Th₃As₄
Forbidden gap: 0.43 eV

ThTl₃
Forbidden gap: 0 eV

Ir₅Th
Forbidden gap: 0 eV

dithorium tricarbide (Th₂C₃)
Forbidden gap: 0 eV